The band gap is 2.58 eV for YCuOSe, 2.5 eV for Cu₂OSeO₃, 0.65 eV for Pu₂TeO₂, 1.2 eV for LiMn₂O₄, 1.55 eV for CaMnO₃ and 3.09 eV for Ba₃Sc₂Cu₂Se₂O₅.